Measured properties

NdCuSi (P6/mmm) was studied experimentally, and its unit cell equals c = 3.92 Å.
Na3ScF6 (P21/c) was studied experimentally, and its unit cell equals a = 5.6 Å.
BaMg2Au (Cmcm) was studied experimentally, and its unit cell equals a = 4.5 Å, b = 11.84 Å, c = 8.39 Å.
As measured, USi2 (P6/mmm) is found to have a unit cell of a = 3.84 Å, c = 4.72 Å, 20.1 Å³ per atom.
As measured, C7H11Cl3O (P-1, 180 K) is found to have a unit cell of 11.5 Å³ per atom.
Eu0.9Ca0.1CoO2.95 (Pnma, 295 K) was studied experimentally, and its unit cell equals a = 5.37 Å, b = 7.48 Å, c = 5.26 Å.
As measured, TaN (P-6m2) is found to have a unit cell of a = 2.94 Å, c = 2.89 Å.
As measured, Na2ZnAlF7 (Imma) is found to have a unit cell of a = 7.09 Å.